SrFe4Sb12 has no band gap: it is a metal. The conduction band of Li2SrSiS4 lies about 3.94 eV above its valence band. For Sr2Ni0.2Zn0.8TeO6, the band gap is about 4.05 eV. Another example is Sr2SiS4, with a band gap of around 4.35 eV.